Band gap
- Ba₂TeO: 2.93 eV
- BaBi₂Nb₂O₉: 3.3 eV
- BaFe₄As₁₂: 0 eV
- Ba₃SiO: 0.62 eV
- BaTiS₃: 0.3 eV
- Cu₂BaSnSe₃S: 1.55 eV